Praseodymium is a metallic conductor, and has no forbidden gap. PrO₂ possesses a forbidden gap of approximately 2.0 eV. PrRu₄As₁₂ has a forbidden gap of 0 eV. It is a metal. With a forbidden gap of 1.56 eV, PrLuSe₃ is a semiconductor.